Table 3. Band gap of some solids
Material	E_g (eV)
Na3InP2	1.37
InSbSe3	1.1
Zn3GaInS6	3.26
InNi3	0